| Crystal | E_g (eV) |
|---|---|
| LiAsSe2 | 1.06 |
| Li2ZrTeO6 | 4.06 |
| lithium gallate (LiGaO2) | 5.6 |
| LiIn(IO3)4 | 4.27 |